Cs3Bi1.2Sb0.8Br9 is known to have a band gap of 2.47 eV. Pb7S2Br10 has a 2.0 eV band gap. The valence and conduction bands of TlBr are separated by 2.68 eV. What is the band gap of Pb2.8SBr1.8I1.9? It is 2.29 eV.